What is the band gap of Sm2Ti2O7? It is about 3.5 eV.

Ca0.95Mn0.05MoO4's band gap is approximately 3.76 eV.